HfS1.81Te0.19 (Eg = 0.88 eV) is a semiconductor.

What is the forbidden gap of La₂Te₃? It is approximately 1.4 eV.